Measurements on Fe0.82Mn0.18Pt (P4/mmm, 45 nm) yield a unit cell of c = 3.719 Å.
By experiment, one obtains for KTh2P3O12 (C2/c) a unit cell of 13.34 Å³ per atom.